Table 4. Band gap of some solids
Material	Eg (eV)
IrSi3As3	1.2
silicon(IV) selenide (SiSe2)	2.4
UNi2Si2	0
Mn5Si3	0